The band gap is 1.4 eV for KZrCuS3 and 0 eV for KMo6S8.